Table 2. Bandgap of some solids
Material	Eg (eV)
Ru2Ge3 (high-temperature)	0.34
LaRu2	0
RuSi	0.26
Ru2Si3 (orthorhombic)	1.08
Cr3Ru	0
RuTe2	0.25
Rb2Hg6S7	1.55
Tl3VS4	1.8
K2Au2SnS4	2.78
Mg(ScS2)2	3.0